{"formula": "Sm2O3 (C2/m, polycrystal, 298 to 1273 K)", "source": "measured", "linear thermal expansion coefficient [10⁻⁶/K]": 10.81}
{"formula": "Ti0.83Nb0.17 (Cmcm, orthorhombic alpha'' martensite, 323 to 588 K)", "source": "measured", "linear thermal expansion coefficient [10⁻⁶/K]": 8.23}
{"formula": "Zr2Ni (I4/mcm, powder, in the basal plane, 303 to 573 K)", "source": "measured", "linear thermal expansion coefficient [10⁻⁶/K]": 15.8}
{"formula": "Eu2O3 (C2/m, powder, along b, 298 to 1273 K)", "source": "measured", "linear thermal expansion coefficient [10⁻⁶/K]": 13.43}